The energy gap of KTiAsO5 is 3.29 eV. E_g(CsLa2Ti2NbO10) = 3.85 eV. Ti3S is a metal, with no energy gap. TiRh is a metal, with no energy gap.